For ZrSnS3, Eg = 1.16 eV. Bi2Te2S has a 0.22 eV band gap.